With an energy gap of 2.42 eV, CoTeO4 is a semiconductor. Co3Sn2S2 is a metallic conductor, and has no energy gap. Cobalt diphosphide (CoP2) possesses an energy gap of approximately 0.34 eV. The accepted value for the energy gap of cobalt diantimonide is about 0.17 eV.